Bandgap
- Eu2MnGe2S6O: 2.34 eV
- NbAgSe2O7: 3.12 eV
- CuTaO3: 2.23 eV
- Sn(IO3)4: 3.96 eV
- Ba2DySbO6: 4.52 eV
- MoO3: 3.0 eV
- TiO2 (rutile): 3.0 eV
- CoGa2O4: 3.55 eV
- Bi2InNbO7: 2.7 eV
- CaTa2O6: 4.0 eV